LaOMnAs is characterized by a band gap of 1.07 eV.

The accepted value for the band gap of Ga0.917In0.083As0.079Sb0.921 is 0.62 eV.

Th3As4 and Pb9As4S15 have band gaps of 0.43 and 1.6 eV, respectively.

The valence and conduction bands of AsSBr are separated by around 2.5 eV.

The band gap in InAs0.4Sb0.6 amounts to around 0.1 eV.

RuPAs has a 0.8 eV band gap.

The band gap of cadmium germanium diarsenide is about 0.53 eV.

AgCdAsS3 has a band gap of 2.2 eV.

The band gap of CaCsFe4As4 is 0 eV, as it is metallic.